SrTiO3 ($E_g$ = 3.2 eV) is a wide-gap material.

The energy gap of KLaTiO4 is 4.09 eV.

The energy gap of Ba2Ti2Fe2As4O is 0 eV, as it is metallic.

Another example is Ti0.99Sn0.01O2, with an energy gap of approximately 3.32 eV.

It takes about 3.1 eV to lift an electron across the energy gap of ZnTiO3.

OsTi is a metal, with no energy gap.

Pb2Ti4O9F2's energy gap is approximately 3.0 eV.

The valence and conduction bands of Cs2Sn0.5Ti0.5Br6 are separated by 1.82 eV.

The accepted value for the energy gap of Ti0.99Cu0.01O2 is around 3.08 eV.

The energy gap of Ti4Co2O is 0 eV, as it is metallic.